Values from experiment

formula & method & band topology \\
\hline
RhSn (P213, with chiral spin-1 and charge-2 fermions, at 30 K, by angle-resolved photoemission, on a single crystal) & experiment & touching \\
TlBiTe2 (R-3m, with a negative indirect gap, by angle-resolved photoemission, on a single crystal) & experiment & strong \\